| Material | Bandgap (eV) |
|---|---|
| Tl2HgGeSe4 | 1.28 |
| palladium monohydride | 0 |
| aluminum hydride | 3.72 |
| rubidium hydride | 4.91 |
| lanthanum(III) hydride (LaH3) | 1.87 |
| Ca5Bi2(NH)2 | 0.94 |